The band gap is 2.46 eV for K2Ce(PO4)2 and 0 eV for CeCoSi3.